UNi2Si2 is a metal, with no energy gap. NiPtSi has no energy gap: it is a metal. What is the energy gap of TaGe1.5Si0.5? It has none, as it is a metal. The energy gap of CsYSiS4 is 3.8 eV. Ce3Br(SiS4)2 is characterized by an energy gap of 2.82 eV. Cu2MgSiS4 ($E_g$ = 3.2 eV) is a wide-gap material.